Forbidden gap
- AgGaSnSe4: 1.7 eV
- RbSn2Br5: 3.08 eV